HgEuSnS4 is characterized by a band gap of approximately 2.14 eV.

The accepted value for the band gap of Lu2S3 is approximately 3.18 eV.

SnP2S6 ($E_g$ = 2.3 eV) is a semiconductor.

Ag5P(S2Cl)2 has a band gap of 2.71 eV.